The forbidden gap is 4.5 eV for calcium gadolinium aluminum oxide (CaGdAlO4) and 3.16 eV for cobalt orthogermanate.